E_g(CsSnCl0.3Br2.7) = 1.87 eV.

Cs4PbI6 is known to have a band gap of approximately 3.38 eV.

Cs3Bi2I6Cl3 has a 2.07 eV band gap.

The band gap of CsTl0.9Cl3 (2.5 eV) is narrower than that of CsMg0.25W1.75O6 (3.5 eV).

How wide is the band gap in CsEuCl3? It's about 2.91 eV.